Measured properties

Measurements on Gd3CoGaS7 (P63, powder) yield a unit cell of a = 9.619 Å.
By experiment, one obtains for TbFeO3 (Pnma, powder) a unit cell of a = 5.598 Å, b = 7.642 Å, c = 5.329 Å.
By experiment, one obtains for CaCo2Si2 (I4/mmm) a unit cell of a = 3.916 Å, c = 9.918 Å.
By experiment, one obtains for C10H14B2Cl4N2O4Pd (P-1, 100 K) a unit cell of 11.42 Å³ per atom.
Measurements on InBi (P4/nmm, powder, tetragonal P4/nmm) yield a unit cell of a = 5.01 Å.
By experiment, one obtains for Zr(MnGe)6 (P6/mmm, powder) a unit cell of a = 5.155 Å, c = 8.126 Å.
By experiment, one obtains for Ti6O11 (P-1) a unit cell of 10.53 Å³ per atom.
By experiment, one obtains for BaIr2B2 (I4/mmm) a unit cell of c = 11.407 Å.
Measurements on CeMn2Si2 (I4/mmm) yield a unit cell of c = 10.519 Å.
By experiment, one obtains for Ba3NaSi23 (Pm-3n) a unit cell of a = 10.275 Å, 20.09 Å³ per atom.
Measurements on Mn23C6 (Fm-3m, 298 K) yield a unit cell of a = 10.595 Å, 10.25 Å³ per atom.
By experiment, one obtains for NaC3O3 (Fddd, 298 K) a unit cell of a = 7.925 Å, b = 11.483 Å, c = 14.321 Å, 11.64 Å³ per atom.